The bandgap is 3.1 eV for ZnS0.7O0.3 and 3.4 eV for niobium(V) oxide (Nb₂O₅).